The forbidden gap is 4.84 eV for Rb3Na(MoO4)2, 2.7 eV for Sr2CaMoO6, 0 eV for DyMo6Se8, 0 eV for ErMo6S8, 1.2 eV for FeZnMo3O8, 2.03 eV for LaFe0.5Mo0.5O3, 1.9 eV for Zn2Mo3O8, 2.7 eV for Sr2ZnMoO6, 4.5 eV for NaAl(MoO4)2 and 0 eV for CaMo6S8.